Table 7. Band gap of some solids
Material	E_g (eV)
barium tetratitanate	3.7
barium thioaluminate (BaAl2S4)	4.1
barium metal	0
Ba(CuSe)2	1.63
Ba2GdInSe5	2.24
barium manganese arsenide (BaMn2As2)	0.86
BaAlGe	0
BaPd2As2	0
BaZr0.84Fe0.16O3	3.0
Ba3Zn6(TeO6)(Si2O7)2	4.4